Values from experiment

Experiments find that GaCuO2 (R-3m, film, optical transmittance) has an optical gap of 3.6 eV. Experiments find that In1.95Zn0.05O3 (Ia-3, nanostructure, UV-visible absorption) has an optical gap of 3.9 eV.